BaCuSeF is characterized by a bandgap of 3.0 eV. For Ba3In2O5Cu2S0.5Se1.5, the bandgap is 1.44 eV. BaAlGe has no bandgap: it is a metal. The valence and conduction bands of BaFMgBi are separated by 0.9 eV.